Reported measurements

formula, source, Néel temperature [K]
"Li2Cu(WO4)2 (P-1, by heat capacity, on a polycrystal)", experimental, 3.9
"Gd2Ti2O7 (Fd-3m, from the heat capacity, on a polycrystal)", experimental, 0.97
"Ba2O7U2 (Imma, by magnetic susceptibility)", experimental, 19
"ErMn6Sn6 (P6/mmm, of the Mn moments, to a spiral order that turns ferrimagnetic below 92 K, by neutron diffraction, on a single crystal, for Mn)", experimental, 348
"NaFeAs (P4/nmm, in an orthorhombic phase that forms below 56 K, by neutron diffraction, on single crystals)", experimental, 42
"CeZn11 (I41/amd, roughly, by magnetisation, resistivity and heat capacity, on a single crystal)", experimental, 2
EuPdSb (Pnma), experimental, 18
"HoRhSi (Pnma, by neutron diffraction and magnetometry)", experimental, 8.5
"Ho2Ni12P7 (P-6, give or take 0.5, of the Ho moments, by magnetometry and neutron diffraction, on a powder, for Ho)", experimental, 10
"CaFe4As3 (Pnma, from the resistivity and thermal conductivity, on a single crystal)", experimental, 88
"NdSiRu (P4/nmm, of the Nd moments, for Nd)", experimental, 74
"EuMgSi (Pnma, by magnetic susceptibility, on a polycrystal)", experimental, 14.3
"ErBi (Fm-3m, roughly, by heat capacity, on a single crystal)", experimental, 3.6
"Sr2CoO2Cu2S2 (I4/mmm, of the Co moments, by neutron diffraction, on a powder, for Co)", experimental, 190
"CoC2(SN)2 (C2/m, from the magnetic susceptibility, on a powder)", experimental, 20
"UGeS (P4/nmm, by magnetic measurements)", experimental, 88